Some typical values of the bandgap are 3.08 eV for Er3GaS6, 0 eV for ErMo6Se8, 4.3 eV for Eu2O3, 0 eV for EuFe2As2, 1.12 eV for EuO and 0 eV for EuCo2P2.